| Material | Band gap (eV) |
|---|---|
| ScV0.5P0.5O4 | 3.46 |
| yttrium phosphate | 8.1 |
| palladium phosphide sulfide | 1.4 |
| La3Ni4P4O2 | 0 |
| FeSi4P4 | 1.18 |
| Ni12P5 | 0 |
| CrAg(PS3)2 | 1.32 |
| boron thiophosphate | 3.3 |
| AgZnPS4 | 2.76 |
| YbFe4P12 | 0 |